Sr2GaO3CuSe exhibits a band gap of 1.86 eV.

MnGa2S4 is a wide-gap material with a band gap of about 3.47 eV.

How wide is the band gap in In0.91Ga0.09As? It's 0.47 eV.

It takes around 1.77 eV to lift an electron across the band gap of GaSe0.32Te0.68.